Table 1. Energy gap of some solids
Material	$E_g$ (eV)
thulium (Tm)	0
Tm₂Fe₃Si₅	0
Tm(FeGe)₂	0
thulium(III) sulfide (Tm₂S₃)	2.43
thulium(II) telluride	0.3
thulium orthochromite (TmCrO₃)	3.29